{"formula": "ZnWO4 (P2/c)", "source": "experimental", "elastic constant C22 [GPa]": 214.9}
{"formula": "Fe2SiO4 (Pnma)", "source": "experimental", "elastic constant C22 [GPa]": 232.5}